Table 2. Forbidden gap of some solids
Material	Eg (eV)
CaPt3P	0
ScV0.4P0.6O4	3.61
Rb2MnP2Se6	2.41
rhodium monophosphide	0
nickel hexathiohypodiphosphate	1.6
P2Pd3S8	2.12